Reported measurements

[lab-measured] MgO (Fm-3m, polycrystal): Thermal expansion coefficient (±1.3) of rock-salt MgO with 32% of the Mg replaced by Zn, measured under 4.4 GPa at high temperature (above the solid solution's formation, at most 1500 K). Positive means expansion on heating. The source calls it linear, but its size is that of a volume coefficient, as is the 4.07e-5 1/K it quotes for pure MgO: value = 4.6 1e-5 1/K
[lab-measured] SiO2 (P41212, along c, 273 K): Linear thermal expansion coefficient along c of α-quartz (P3221) at 0 °C, from a polynomial fit to published measurements (positive = expands on heating). It is lower than the (23.7 ± 6.9)e-6 1/K along c for α-cristobalite (P41212), the linear term of the same review's quadratic fit over 300-550 K: value = 0.733 1e-5 1/K